Ru2YZn20 is a metal, with no band gap.

ZnBi2O6 is a semiconductor whose band gap is 1.8 eV.

With a band gap of around 1.88 eV, BaZnSnSe4 is a semiconductor.

The conduction band of CsZnYSe3 lies around 2.41 eV above its valence band.